Measured properties

In the laboratory, Ca3Fe2(SiO4)3 (Ia-3d, 295 K) shows a linear thermal expansion coefficient of 6.9 10⁻⁶/K.
According to lab measurements, B (R-3m, powder, 298 to 1280 K) has a linear thermal expansion coefficient of 6.1 10⁻⁶/K.
According to lab measurements, Sm2CuO4 (I4/mmm, powder, along c, 298 to 1123 K) has a linear thermal expansion coefficient of 16 10⁻⁶/K.
In the laboratory, NaF (Fm-3m, 300 K) shows a linear thermal expansion coefficient of 32 10⁻⁶/K.
According to lab measurements, PbTe (Fm-3m, powder, rock salt, 300 K) has a linear thermal expansion coefficient of 20 10⁻⁶/K.
In the laboratory, KH (Fm-3m, powder, 295 to 543 K) shows a linear thermal expansion coefficient of 32 10⁻⁶/K.
In the laboratory, Bi (R-3m, 293 K) shows a linear thermal expansion coefficient of 13 10⁻⁶/K.
In the laboratory, KBr (Fm-3m, 300 K) shows a linear thermal expansion coefficient of 39 10⁻⁶/K.
In the laboratory, NdInO3 (Pnma, polycrystal, 300 to 1100 K) shows a linear thermal expansion coefficient of 8.9 10⁻⁶/K.
According to lab measurements, HfV2 (Fd-3m, cubic Laves phase, 295 K) has a linear thermal expansion coefficient of 9.9 10⁻⁶/K.
According to lab measurements, Pt (Fm-3m, 298 K) has a linear thermal expansion coefficient of 8.8 10⁻⁶/K.
In the laboratory, SrY2O4 (Pnma, powder, 300 to 1273 K) shows a linear thermal expansion coefficient of 11 10⁻⁶/K.
According to lab measurements, Ni2TiSn (Fm-3m, cubic full Heusler, 295 K) has a linear thermal expansion coefficient of 13 10⁻⁶/K.
In the laboratory, B13C2 (R-3m, in the basal plane, 293 to 708 K) shows a linear thermal expansion coefficient of 4.8 10⁻⁶/K.
According to lab measurements, C4H4N6O5 (P21/c, along b, 298 to 513 K) has a linear thermal expansion coefficient of 123 10⁻⁶/K.
In the laboratory, Fe2.92Ge1.02Te2 (P63/mmc, along c, 295 K) shows a linear thermal expansion coefficient of 23 10⁻⁶/K.
According to lab measurements, Y2O3 (Ia-3, 298 to 2620 K) has a linear thermal expansion coefficient of 9 10⁻⁶/K.
According to lab measurements, Cd (P63/mmc, powder, in the basal plane, 298 to 569 K) has a linear thermal expansion coefficient of 28 10⁻⁶/K.
In the laboratory, La2NiO4.15 (I4/mmm, 348 to 1173 K) shows a linear thermal expansion coefficient of 14 10⁻⁶/K.
In the laboratory, Ca2MgSi2O7 (P-421m, powder, in the basal plane, 273 K) shows a linear thermal expansion coefficient of 9.9 10⁻⁶/K.
According to lab measurements, Ti3AlCN (P63/mmc, in the basal plane, 298 to 1073 K) has a linear thermal expansion coefficient of 6 10⁻⁶/K.
In the laboratory, Co0.6Zn0.4O (Fm-3m, 298 K) shows a linear thermal expansion coefficient of 12 10⁻⁶/K.
According to lab measurements, In2S3 (I41/amd, powder, tetragonal beta, ordered-vacancy defect spinel, along c, 309 to 704 K) has a linear thermal expansion coefficient of 6.7 10⁻⁶/K.
In the laboratory, NaI (Fm-3m, 295 K) shows a linear thermal expansion coefficient of 45 10⁻⁶/K.